| Compound | Bandgap (eV) |
|---|---|
| Y4GaSbS9 | 2.06 |
| GaAs0.25Sb0.75 | 0.68 |
| RbSb | 0.88 |
| Sr(SbO3)2 | 5.0 |